How wide is the band gap in plumbous bromide (PbBr2)? It's 4.23 eV.

Elemental lead is a metal, with no band gap.

PbGeS3's band gap is 2.57 eV.

Pb5Sb8S17 is a semiconductor. Its band gap is 1.5 eV.